Laboratory data

composition & method & unit cell \\
\hline
LaCo5 (P6/mmm) & experiment & a = 5.109 Å, c = 3.97 Å, 14.96 Å³ per atom \\
SmPd2Al3 (P6/mmm, 20 K) & experiment & a = 5.397 Å, c = 4.199 Å \\
Nd2Sn2O7 (Fd-3m, powder) & experiment & a = 10.567 Å \\
Sr2CuO3 (Immm, powder) & experiment & c = 12.684 Å \\
C7H6AgF3N2O2 (P-1, 293 K) & experiment & 10.90 Å³ per atom \\
C20H14O10Zn (P-1, 293 K) & experiment & 9.52 Å³ per atom \\
EuV2IO9 (Pbcm, 100 K) & experiment & a = 6.928 Å, b = 14.262 Å, c = 7.172 Å, 13.63 Å³ per atom \\
NaCaAlH2OF6 (P21/c) & experiment & 10.29 Å³ per atom \\